Laboratory data

composition, source, value [1e-10 eV/Pa]
"InBr (Cmcm, film): Hydrostatic pressure coefficient dE/dP of the exciton absorption peak of InBr, measured up to 0.35 GPa; negative means the peak moves to lower energy under compression (equal to -0.25 eV/GPa)", experimental, -2.5